Zr (P63/mmc) | experimental | Sommerfeld coefficient 2.77 mJ/(mol K²)